The band gap is 0.94 eV for AgInSnSe4, 0.71 eV for CuInSnSe4, 1.87 eV for Nd4Se3O4, 1.53 eV for SnS0.83Se1.17, 1.2 eV for Cu2Se and 2.81 eV for CsInSe2.